Going from Cs₃AuP₂Se₈ to Cd0.45Mg0.55Se, the energy gap rises from 2.24 eV to 2.82 eV. LiAsSe₂ is characterized by an energy gap of 1.06 eV. Cu1.95Zn1.1Sn0.96Se4 possesses an energy gap of around 1.01 eV.